| Compound | Bandgap (eV) |
|---|---|
| Ag₅SbS₄ | 1.6 |
| AgI (wurtzite) | 3.0 |
| EuAgSeF | 2.11 |
| Ag₆PS₅Cl | 2.01 |
| YbAgCu₄ | 0 |
| AgLaSiS₄ (P21/c) | 3.33 |
| AgRhO₂ | 1.7 |
| AgAsS₂ | 2.08 |
| AgCd₂GaSe₄ | 1.7 |
| silver thiogallate | 2.7 |